How wide is the bandgap in KCuCe₂S₆? It's approximately 1.8 eV.

LaIrSi is metallic, so its bandgap is 0 eV.

What is the bandgap of Ir₂Ga₉? It has none, as it is a metal.

Ir₆In₃₂S₂₁ is a semiconductor whose bandgap is around 1.48 eV.

Another example is TaIrGe, with a bandgap of 1.64 eV.

LaIrGe₃ is metallic, so its bandgap is 0 eV.

Iridium triiodide (IrI₃) has a wider bandgap (1.49 eV) than yttrium iridate (0.4 eV).

EuIr₂ is a metal, with no bandgap.

Ge₁₀Ir₄Lu₅ is metallic, so its bandgap is 0 eV.